The bandgap is 3.9 eV for La₂TiZnO₆ and 0 eV for LaPtBN.